The conduction band of BaIn2O4 lies about 2.8 eV above its valence band. InMo3Se3 has no band gap: it is a metal. Nd4InSbS9 and Al1.04In0.96P2 have band gaps of 2.12 and 2.3 eV, respectively. In2Se3 (R3m) has a 1.35 eV band gap. Ba2BiInSe5 has a band gap of around 1.4 eV.